Some typical values of the band gap are 0 eV for LaPd₂B₂C, 0 eV for niobium tin carbide (Nb₂SnC), 0 eV for C₆Li, 0 eV for Cr₂₃C₆, 2.09 eV for B4.3C and 2.49 eV for C₇H₈N₂O₂.